Reported measurements

Task: give the experimental result for CsNiCl3 (P63/mmc).
Answer: melting point 1031 K

Task: give the experimental result for DyBr3 (R-3).
Answer: melting point 1154 K

Task: give the experimental result for KOH (Fm-3m).
Answer: melting point 679 K

Q: What melting point has been measured for LiNH2 (I-4)?
A: 646 K.

Q: What melting point has been measured for BaSiO3 (P212121)?
A: 1877 K.

Q: What melting point has been measured for C14H16CuF12N2O2 (Pna21)?
A: 425 K.

Task: give the experimental result for C14H14N4O4 (P-1).
Answer: melting point 478 K

Q: What melting point has been measured for Nd (Im-3m)?
A: 1294 K.